The band gap of Li₂SrTa₂O₇ is approximately 3.9 eV.

Li₂SrSnS₄ is a wide-gap material. Its band gap is about 3.1 eV.

LiCu₃TiS₄ has a 2.23 eV band gap.

Lithium aluminum nitride (Li₃AlN₂) is known to have a band gap of approximately 4.4 eV.

Lithium triniobate (LiNb₃O₈) is known to have a band gap of about 3.71 eV.

For LiNb0.25Ta0.75O3, E_g = 4.18 eV.